Laboratory data

La2Co3 (Cmce, powder, for Co) by measurement -> ordered moment 0.35 μB
TbV6Sn6 (P6/mmm, for Tb, 1.6 K) by measurement -> ordered moment 9.4 μB
EuFe2As2 (Fmmm, ThCr2Si2-type, orthorhombic, for Eu) by measurement -> ordered moment 6.8 μB
Ho2RhIn8 (P4/mmm, for Ho) by measurement -> ordered moment 6.9 μB